Bandgap
- In2Te3: 1.0 eV
- In4Se3: 0.65 eV
- Cu0.88Ag0.1InTe2: 0.96 eV
- Li2In2SiSe6: 2.54 eV